Eg(CoP₂) = 0.34 eV.

The forbidden gap of LuPO₄ is 8.27 eV.

ScPO₄'s forbidden gap is around 7.2 eV.

RbTiPO₅ is known to have a forbidden gap of 3.35 eV.